Table 2. Forbidden gap of some solids
Material	E_g (eV)
PuB2C	0
B (β-rhombohedral)	1.56
KZn2BO3Br2	5.93
Ba2Mg(BO2)6	6.97
BC2N	2.0
AlBMo	0